RbBr
Forbidden gap: 7.4 eV

AgBr
Forbidden gap: 2.6 eV

Cs2SnCl2.35Br3.65
Forbidden gap: 3.4 eV

CsSnCl2.7Br0.3
Forbidden gap: 2.71 eV